BiRhO₃ is characterized by an energy gap of about 1.3 eV. Rh₂Sr is a metallic conductor, and has no energy gap. What is the energy gap of LuRhO₃? It is 2.2 eV. B₂LaRh₃ is a metal (Eg = 0 eV). RhTa is metallic, so its energy gap is 0 eV. GdRh₃B is metallic, so its energy gap is 0 eV.